For plutonium monophosphide (PuP), the band gap is zero. It takes around 0.56 eV to lift an electron across the band gap of InAs0.81P0.19. It takes approximately 3.42 eV to lift an electron across the band gap of NaB₃P₂S₁₀. For AgBi(PSe₃)₂, E_g = 1.4 eV.